Table 7. Bandgap of some solids
Material	Eg (eV)
Cu1.10Ga1.09Ge0.91S4	2.49
NdAl4Ge2Au	0